Aluminum arsenide (AlAs) is a semiconductor whose band gap is about 2.16 eV.

Consider beryllium aluminum silicate, which has a band gap of 8.9 eV.

HfNi2Al is a metallic conductor, and has no band gap.

How wide is the band gap in silver aluminate? It's 2.95 eV.

AlOs is a metal ($E_g$ = 0 eV).

It takes 1.87 eV to lift an electron across the band gap of CuAlGaO4.

Yb2AlSi2 is a metal ($E_g$ = 0 eV).

The band gap of Ca2Al3Si4 is 0 eV, as it is metallic.

For Ta4AlC3, the band gap is zero.

The band gap of Al23O27N5 is approximately 6.2 eV.